CsTaWO6 possesses a band gap of 3.5 eV.

W3Re has no band gap: it is a metal.

Pentatungsten trisilicide (W5Si3) has no band gap: it is a metal.

For W3Si, the band gap is zero.

With a band gap of about 2.05 eV, zirconium pyrovanadate is a semiconductor.

BiZn2VO6 is characterized by a band gap of 2.4 eV.

What is the band gap of lanthanum orthovanadate (LaVO4)? It is about 3.5 eV.

Vanadium monoboride is a metallic conductor, and has no band gap.

Take the band gap of Ti0.9688V0.0312O2 to be about 3.22 eV.

Vanadium triiodide (VI3) is a semiconductor whose band gap is approximately 0.7 eV.